Ti₂InN is a metal, with no band gap.

The conduction band of C₇H₈N₂O₂ lies 2.49 eV above its valence band.

C₂₄H₆₆N₆O₃Bi₃I₁₇ possesses a band gap of 1.59 eV.

MnC₂(SN)₂ is a wide-gap material with a band gap of 4.2 eV.

CaZn₂N₂ is a semiconductor whose band gap is around 1.9 eV.

How wide is the band gap in C₈H₆Cl₂N₂? It's 3.8 eV.